Ti4O7 is a narrow-gap material whose band gap is 0.25 eV. PbFe0.5Nb0.5O3 possesses a band gap of 2.67 eV.